Table 2. Band-gap energy of some solids
Material	Eg (eV)
CuSeO3	3.9
TaCuS3	1.24
CuTe2Cl	1.2
Rb2CuCl2Br2	1.88
ScCuCa0.03O2	3.9
BaCuSeF	3.0
Cu6Sn5	0
Cu3HoS3	1.65
BaGdCuSe3	1.96
Cu3YSe3	0.88